Nb₂Be₁₇ has no band gap: it is a metal. Beryllium silicate is characterized by a band gap of about 8.5 eV. It takes 1.72 eV to lift an electron across the band gap of Cd0.9Be0.1Te. Consider Ba₂Sb₂O₂S₃, which has a band gap of 2.78 eV.